CeCo₂Si₂ is a metal, with no bandgap. UCoAl has no bandgap: it is a metal. Co(SiP)₃ is a semiconductor whose bandgap is 1.46 eV. The bandgap of CeCoGe₂ is 0 eV, as it is metallic. The bandgap in CoSb₃ amounts to 0.23 eV. Hf₃Co(CuS₄)₂ has a 0.22 eV bandgap.